Table 2. Energy gap of some solids
Material	E_g (eV)
NaSn₂As₂	0
sodium antimonide (Na₃Sb)	1.1
NaBiMoWO₈	3.24
NaOsO₃	0.1
NaCu₂O₂	2.25
Na₆ZnS₄	3.47